| Crystal | Forbidden gap (eV) |
|---|---|
| EuNbO4 | 4.73 |
| Cs2HgSe2(H2O)2 | 2.4 |
| Rb3Ti3P5O20 | 3.54 |
| Ti0.99Cu0.01O2 | 3.08 |